Zn2NBr has a forbidden gap of 3.28 eV. Take the forbidden gap of Rb2HC3N3O3 to be around 4.96 eV. $E_g$(SnC2(SN)2) = 3.37 eV. Nb2N is a metallic conductor, and has no forbidden gap. Bi2O2NCN possesses a forbidden gap of 1.8 eV. C8H22N2OBi2I8 ($E_g$ = 1.91 eV) is a semiconductor.